Q: What elastic constant C12 has been measured for NbV (Im-3m)?
A: 117.4 GPa.